ZnSc2Se4 has a 1.35 eV band gap. Cu7GeSe5I is a semiconductor with a band gap of around 1.37 eV. Consider CdGa2S2Se2, which has a band gap of about 2.67 eV. Another example is Rb2MnP2Se6, with a band gap of 2.41 eV. For Ge2SeS, E_g = 1.28 eV. What is the band gap of rhenium selenide sulfide? It is around 1.39 eV.